Bi1.5Sb0.5YO4Cl is a semiconductor whose bandgap is 2.1 eV.

The bandgap of calcium bismuth titanate (CaBi4Ti4O15) is around 3.36 eV.

Going from Cs3Bi2I6Br3 to bismuth titanate niobate (Bi3TiNbO9), the bandgap rises from 2.05 eV to 3.1 eV.

BiI0.3Br0.7 exhibits a bandgap of 0.2 eV.

C18H42Bi2I9N3 exhibits a bandgap of approximately 2.02 eV.